How wide is the band gap in Li2O2? It's approximately 3.0 eV.

BaMoO4 has a 4.43 eV band gap.